The band gap is 0.26 eV for CaMgSi and 3.6 eV for MgTi2O5.